Energy gap
- Rb1.56Ni0.78Ti7.22O16: 2.45 eV
- Ti₄Ir₂O: 0 eV
- Ti₅Si₃: 0 eV
- CaBi₄Ti₄O₁₅: 3.36 eV
- Bi₂Ti₄O₁₁: 3.24 eV
- Sr₃Ti₂O₇: 3.2 eV